The valence and conduction bands of CaAlSiN₃ are separated by around 4.91 eV.

Bi₂O₂(OH)(NO₃) exhibits a bandgap of about 3.24 eV.

MnGeN₂ is known to have a bandgap of 2.5 eV.

GaN's bandgap is around 3.4 eV.

Na₂H₃C₃N₃O₄ possesses a bandgap of about 5.06 eV.

Another example is C₂₄H₆₆N₆O₃Bi₃I₁₇, with a bandgap of approximately 1.59 eV.

With a bandgap of 2.2 eV, Al₅C₃N is a semiconductor.

Th₃N₄ is a semiconductor. Its bandgap is 1.7 eV.

Take the bandgap of BaHfN₂ to be 2.17 eV.

CaMg₂AlN₃ exhibits a bandgap of 3.54 eV.